LuAu is metallic, so its band gap is 0 eV. Lu2O3 is an insulator whose band gap is about 5.5 eV. The band gap of LuGa3 is 0 eV, as it is metallic. LuH2 is a metal ($E_g$ = 0 eV).